composition, source, value [1 (ratio of resistivities)]
"MgB2 (P6/mmm, polycrystal): Resistivity ratio rho(300 K)/rho(40 K) of dense polycrystalline MgB2 under 1.5 GPa of hydrostatic compression (not biaxial strain); the ratio rises linearly with pressure, to 2.05 at 9.0 GPa", measured, 1.93
"MgB2 (P6/mmm, polycrystal): Resistivity ratio rho(300 K)/rho(40 K) of dense polycrystalline MgB2 under 9.0 GPa of hydrostatic compression (not biaxial strain), having risen linearly with pressure from 1.93 at 1.5 GPa", measured, 2.05